According to lab measurements, ScPtGe (Pnma, powder) has a unit cell of c = 7.414 Å. In the laboratory, Cs2TeI6 (Fm-3m, powder, 300 K) shows a unit cell of a = 11.709 Å. In the laboratory, CsUAs2O9 (P-1, 293 K) shows a unit cell of 16.96 Å³ per atom. In the laboratory, NaH5C3SN2O4 (P21/c, 298 K) shows a unit cell of 10.52 Å³ per atom. According to lab measurements, Ta3N5 (Cmcm, film, 59 nm) has a unit cell of a = 3.88 Å, b = 10.17 Å. According to lab measurements, Zr0.9495Ba0.0505O2 (P42/nmc, nanostructure, 295 K) has a unit cell of a = 3.615 Å, c = 5.149 Å. In the laboratory, C16H8BCoO4 (P-1, 93 K) shows a unit cell of 11.81 Å³ per atom. In the laboratory, ZnH4C4I2N2 (P21/m, 170 K) shows a unit cell of 16.81 Å³ per atom.